compound & method & refractive index \\
\hline
AsS (P21/c, at 589 nm, middle principal value) & experiment & 2.684 \\
HgS (P3121, at 2000 nm, in the basal plane, 295 K) & experiment & 2.6518 \\
Al0.219Ga0.781As (F-43m, at 1300 nm, zinc blende, 293 K) & experiment & 3.304 \\
RbI (Fm-3m, at 589.3 nm) & experiment & 1.6474 \\
FeSiO3 (Pbca, at 589 nm, middle principal value) & experiment & 1.78 \\
Ga5CuSe8 (P-42m, polycrystal, 295 K) & experiment & 2.62 \\
Pb0.589Cd0.292Sr0.119F2 (Fm-3m, at 632.8 nm, 293 K) & experiment & 1.6862 \\
Al0.65Sc0.35N (P63mc) & experiment & 2.32 \\